Experimental results

[measured] Lu2V2O7 (Fd-3m, at 5 K, by magnetisation measurements, on a polycrystal): magnetic order = ferromagnetic
[measured] CaFe3O5 (Cmcm, with ferromagnetic Fe trimers alternating along the 3.0 Å axis, at 5.5 K, by neutron diffraction, on a powder): magnetic order = antiferromagnetic
[measured] GeV4S8 (Imm2, orthorhombic low-temperature phase): magnetic order = antiferromagnetic
[measured] SrMn2P2 (P-3m1, in a pattern incommensurate with the lattice, at 1.6 K, by phosphorus NMR, on a single crystal): magnetic order = antiferromagnetic
[measured] Ge2Pd2U (I4/mmm, a longitudinal wave with k = (0, 0, 0.748), at 4.2 K, by neutron diffraction, on a polycrystal): magnetic order = antiferromagnetic
[measured] DySiIr (Pnma, by magnetic measurements, on a polycrystal, at low temperature): magnetic order = antiferromagnetic
[measured] YbNi2B2C (I4/mmm, down to 0.023 K): magnetic order = none
[measured] LaVO3 (Pnma, in a C-type pattern, by neutron diffraction, on a single crystal): magnetic order = antiferromagnetic
[measured] GdCrO3 (Pnma, of the Cr moments, at low temperature, for Cr): magnetic order = antiferromagnetic
[measured] EuCoGe3 (I4mm, of the Eu moments, by susceptibility, heat capacity and resistivity, on a single crystal, at low temperature, for Eu): magnetic order = antiferromagnetic
[measured] Al2Tm3 (P42/mnm, down to 1.4 K, by magnetisation measurements): magnetic order = antiferromagnetic
[measured] CoNdSi2 (Cmcm, of the Nd moments, by magnetic measurements, for Nd): magnetic order = antiferromagnetic
[measured] LuMnO3 (Pnma, powder, orthorhombic perovskite): magnetic order = antiferromagnetic
[measured] EuPt2 (Fd-3m, by magnetisation measurements, on a single crystal, at low temperature): magnetic order = ferromagnetic
[measured] HoN (Fm-3m, at 1.3 K, by neutron diffraction): magnetic order = ferromagnetic
[measured] Tb2Sn2O7 (Fd-3m, a non-collinear ordered spin ice, with k = 0, at 0.1 K, by neutron diffraction, on a powder): magnetic order = ferromagnetic
[measured] Mn3AgN (Pm-3m, in a mixed Γ4g and Γ5g pattern): magnetic order = antiferromagnetic
[measured] C2CeCo (Cc, a paramagnetic Kondo lattice): magnetic order = none
[measured] CeTiGe (I4/mmm, down to 2 K, by magnetisation and specific heat): magnetic order = none
[measured] LaFeAsO (Cmme, powder, orthorhombic low-temperature phase, tetragonal setting): magnetic order = antiferromagnetic
[measured] ErVO3 (Pnma, of the V moments, in a G-type pattern, by neutron diffraction, on a single crystal, for V): magnetic order = antiferromagnetic
[measured] NiBr2 (R-3m, in a helical pattern, at 4.2 K, by inelastic neutron scattering): magnetic order = antiferromagnetic
[measured] Cu2V2O7 (C2/c, of the Cu moments, for Cu): magnetic order = antiferromagnetic
[measured] Na2PrO3 (C2/c, most likely in a Néel pattern, at 1.5 K, by muon spin spectroscopy, on a powder): magnetic order = antiferromagnetic